Laboratory data

composition & method & formation enthalpy [kJ/mol] \\
\hline
TiAl2Zn (Pm-3m, 300 K) & experiment & -140 \\
Cr3Ga (Pm-3n, give or take 0.019, by high-temperature direct synthesis calorimetry) & experiment & -47.1 \\
ZnSb (Pbca, at 298 K, by drop solution calorimetry) & experiment & -15.8 \\
USi (I4/mmm) & experiment & -80.33 \\